formula, source, band gap [eV]
"GaAs (F-43m, film, zincblende, photoluminescence, 300 K)", experimental, 1.42
"GaCuS2 (I-42d, E0(A) transition, 295 K)", experimental, 2.47
"InSe (P63/mmc, optical absorption edge, 17 K)", experimental, 1.34
"Ga0.8In1.2Se3 (P61, position of the exponential absorption edge (optical pseudogap), along c, 295 K)", experimental, 2.16
CaTiO3 (Pnma), experimental, 3.4
"Cu2FeSnSe4 (I-42m, film, optical transmission)", experimental, 1.1
"CdIn2S4 (Fd-3m, room-temperature optical absorption)", experimental, 2.35
"CrSe2 (P63/mmc, monolayer, 1H (trigonal prismatic) monolayer, scanning tunneling spectroscopy)", experimental, 0.75
"GaFeO3 (Pna21, film, orthorhombic, spectroscopic ellipsometry, 300 K)", experimental, 2.28
"PbO (Pbcm, at an unstated temperature)", experimental, 2.7
"PbTe (Fm-3m, rock salt, earlier experiment (Expt. column of Table 1), 300 K)", experimental, 0.32
"GaSe0.33Te0.67 (C2/m, nanostructure, monoclinic layered, photoluminescence, 300 K)", experimental, 1.78
"Ba2As1.25Sb0.75S5 (P21, monoclinic Ba2As2Se5 type, diffuse reflectance)", experimental, 1.82
"CuGa0.75In0.25Se2 (I-42d, film, transmittance and reflectance)", experimental, 1.51
"PdSe2 (Pbca, powder, resistivity)", experimental, 0.4
"MnCdTe2 (F-43m, optical absorption edge, 293 K)", experimental, 2.1
"InAs0.40Sb0.22P0.38 (F-43m, zinc blende, Fourier-transform photoluminescence, 300 K)", experimental, 0.45
"Ti0.935Ho0.009Yb0.037Mg0.019O2 (I41/amd, doped, anatase, optical absorption)", experimental, 3.09
"SnS (Pnma, alpha-SnS, orthorhombic Pnma)", experimental, 1.05
"GaSe (P63/mmc, film, 3 layers, scanning tunnelling spectroscopy, 77 K)", experimental, 2.3
"Ba2YInTe5 (Cmc21, powder, diffuse reflectance)", experimental, 1.36
"Nb2Sn2O7 (Fd-3m, powder, diffuse reflectance absorption edge)", experimental, 2.3
"AlN (P63mc, film, (10-10) face, photoluminescence free-exciton peak plus 74 meV binding energy, 10 K)", experimental, 6.1
"Cd0.56Mg0.44Se (P63mc, photoacoustic spectroscopy, 90 K)", experimental, 2.8
"CuCSN (R3m, 3-layer polytype, film, optical absorption edge)", experimental, 3.81
"Al0.57Ga0.43N (P63mc, wurtzite, optical transmission)", experimental, 4.5
"Zn0.97Sb0.03O (P63mc, film, optical transmission, 295 K)", experimental, 3.28
"AgInSe2 (I-42d, optical transmission edge)", experimental, 1.19
"Cd0.9Be0.1Te (F-43m, piezoelectric photothermal spectroscopy)", experimental, 1.72
"CuFe0.9467Mn0.0533O2 (R-3m, 3-layer polytype, diffuse reflectance)", experimental, 1.3
"Ga4As3P (F-43m, photoluminescence)", experimental, 1.72
"BaTaO2N (Pm-3m, powder, cubic perovskite, UV-vis diffuse reflectance)", experimental, 1.7